AgBi
Bandgap: 0 eV

AgPbBiTe₃
Bandgap: 0.28 eV

LuBi
Bandgap: 0 eV

Bi2Te1.5S1.5
Bandgap: 0.2 eV

Bi₂O₃ (α)
Bandgap: 2.85 eV

CeV₂BiO₈
Bandgap: 1.69 eV